For Li₆PS₅I, E_g = 3.91 eV.

CuGa₃S₅ exhibits a bandgap of approximately 2.4 eV.